Li2IrSi3 has no band gap: it is a metal.

Ir has no band gap: it is a metal.

The accepted value for the band gap of IrP2 is about 1.1 eV.

Zr2Ir is a metal ($E_g$ = 0 eV).